Some typical values of the energy gap are 1.54 eV for Fe2SiS4, 2.8 eV for NaIn0.9Fe0.1O2, 1.99 eV for PrFeO3 and 1.43 eV for CaFeOS.